- SnPd3 (Pm-3m, polycrystal): Approximate solubility limit of In replacing Sn in cubic (AuCu3-type) Pd3Sn at 800 °C, as a percentage of all atoms (about 0.4 of the Sn sites); beyond it a tetragonal Al3Ti-type phase forms: value (experimental) 10 at.% In